Table 5. Energy gap of some solids
Material	$E_g$ (eV)
Yb2Ni12As7	0
BaNi2As2	0